| Material | $E_g$ (eV) |
|---|---|
| La₂CrO₆ | 2.39 |
| LaMg₃ | 0 |